CsSc(SeO3)2 is an insulator with a band gap of approximately 5.2 eV. The accepted value for the band gap of CuGaSe0.75Te1.25 is 1.44 eV. The valence and conduction bands of LaS0.513Se0.487F are separated by 2.35 eV. Silver selenogallate is characterized by a band gap of 1.8 eV. Cu3NbS3.4Se0.6's band gap is 2.44 eV. How wide is the band gap in TlSbP2Se6? It's 1.68 eV.